The forbidden gap is 3.14 eV for NdCuO2 and 3.65 eV for Lu0.5Nd0.5VO4.